Experimental results

- EuLiGe2 (Pnma, 200 K): unit cell (experimental) a = 8.073 Å
- Y2FeCoO6 (Pnma, 295 K): unit cell (experimental) a = 5.509 Å, b = 7.481 Å, c = 5.213 Å